| composition | linear thermal expansion coefficient [10⁻⁶/K], experimental |
|---|---|
| Ir0.912Pt8.088 (Fm-3m, 293 K) | 8.69 |
| MgSO4 (Pnma, powder, 300 K) | 13.7 |
| SrTiO3 (Pm-3m, 295 K) | 9.4 |
| Hf4TaC5 (Fm-3m, 87% dense, 298 to 2273 K) | 7.59 |
| Rh (Fm-3m, 293 K) | 8.4 |
| SrPbO3 (Pnma, polycrystal, 63% dense, 300 to 1100 K) | 12.6 |
| Ti3SiC2 (P63/mmc, polycrystal, 298 to 1273 K) | 9.1 |
| La3Ga5SiO14 (P321, powder, in the basal plane, 298 to 1073 K) | 5.64 |
| HgS (P3121, along c, 293 to 473 K) | 18.8 |
| Nd2CuO4 (I4/mmm, polycrystal, 298 to 1173 K) | 12.6 |
| Tm (P63/mmc, along c, 295 K) | 22.2 |
| Gd2O3 (C2/m, along b, 293 to 1173 K) | 15.4 |
| Ni (Fm-3m, 293 K) | 12.6 |
| Mo0.9903W0.0097 (Im-3m, 298 to 373 K) | 5.2 |
| Zn3V2O8 (Cmce, 298 to 873 K) | 18.1 |
| Pr2CuO4 (I4/mmm, powder, in the basal plane, 298 to 1123 K) | 13 |
| AlN (P63mc, along c, 300 K) | 2.227 |
| Ti0.775Nb0.225 (Cmcm, orthorhombic alpha'' martensite, along a, 323 to 483 K) | 163.9 |
| C4H4N6O5 (P21/c, along b, 298 to 513 K) | 123 |
| C4H4N6O5 (P21/c, 303 to 473 K) | 43.3 |
| NaAlSi2O6 (C2/c, 297 to 1073 K) | 8.23 |
| MgTi2O5 (Cmcm, polycrystal, 99.9% dense, 323 to 1273 K) | 10 |
| Ti0.911Nb0.089 (Cmcm, orthorhombic alpha'' martensite, along b, 323 to 873 K) | 4.7 |
| Be2SiO4 (R-3, along c, 298 to 963 K) | 6.4 |
| GeSb2Te4 (R-3m, 21-layer polytype, 295 K) | 16.7 |
| Ag (Fm-3m, 293 K) | 19.2 |
| Cu12Sb4S13 (I-43m, 295 to 573 K) | 13.4 |
| CaMg(CO3)2 (R-3, powder, dolomite, ordered, 298 to 1000 K) | 14 |
| Ca2Sb2O7 (Imma, powder, along c, 298 to 1273 K) | 7.56 |
| Zr0.923Y0.077O1.962 (P42/nmc, in the basal plane, 333 to 1173 K) | 9.3 |
| Ba2MgSi2O7 (C2/c, powder, 303 to 1273 K) | 10.3 |
| MgSiN2 (Pna21, polycrystal, 300 K) | 3.82 |